Table 6. Gap of some solids
Material	Eg (eV)
AsRh	0
As4U3	0